URhGa
Band gap: 0 eV

URhSi
Band gap: 0 eV

UCoAl
Band gap: 0 eV

UBe₁₃
Band gap: 0 eV

UCoGe
Band gap: 0 eV

U
Band gap: 0 eV